Antimony arsenide is metallic, so its forbidden gap is 0 eV.

Li₃Sb (hexagonal) is a semiconductor whose forbidden gap is approximately 1.0 eV.

Antimony triselenide (Sb₂Se₃) is known to have a forbidden gap of approximately 1.2 eV.

Ce₄Sb₃ is a metal (E_g = 0 eV).

Ce₃Pt₃Sb₄ is a narrow-gap material. Its forbidden gap is about 0.08 eV.

K₆Sb₁₂O₁₈(SbS₃)₂ (E_g = 2.25 eV) is a semiconductor.

BaGa₂Sb₂ is a narrow-gap material. Its forbidden gap is around 0.35 eV.

Bi₃SbO₇ has a forbidden gap of about 2.71 eV.

Sb2Se1.5Te1.5 and Dy₄GaSbS₉ have forbidden gaps of 0.09 and 2.58 eV, respectively.